| Crystal | Eg (eV) |
|---|---|
| Ho2Al3Si2 | 0 |
| MoAl2 | 0 |
| SrAlGe | 0 |
| BaAl2B2O7 | 6.19 |
| Al0.2Ga1.8O3 | 4.79 |
| YbFe2Al10 | 0 |